| Material | E_g (eV) |
|---|---|
| La2MoO6 | 3.65 |
| Ba3LaNb3O12 | 4.07 |
| Sr2GaSbO6 | 3.83 |
| BaSrZnWO6 | 3.5 |
| Ca2InSbO6 | 4.5 |
| YbV2BiO8 | 2.6 |